Take the band gap of NbBr₅ to be 2.0 eV.

Bi₂BrIO₂ (E_g = 1.86 eV) is a semiconductor.